Take the band gap of praseodymium chromite to be around 3.2 eV.

Chromium(III) vanadate (CrVO4) (Eg = 2.6 eV) is a semiconductor.

Sb1.97Cr0.03Te3 exhibits a band gap of 0.17 eV.

YCo2 is a metallic conductor, and has no band gap.